With a band gap of about 2.38 eV, Ce4Si3S12 is a semiconductor.

The band gap of CePt3B is 0 eV, as it is metallic.

Cd0.97Be0.03Te has a wider band gap (1.61 eV) than Ce3Pt3Sb4 (0.08 eV).

Cd12Ge17B8O58 is known to have a band gap of about 4.27 eV.

How wide is the band gap in Li2CdGeSe4? It's 2.5 eV.